{"formula": "MgO (Fm-3m, from lifetimes with a trapping model)", "source": "experimental", "positron lifetime [ps]": 130}
{"formula": "Co (P63/mmc, the lowest of the measured bulk lifetimes)", "source": "experimental", "positron lifetime [ps]": 118}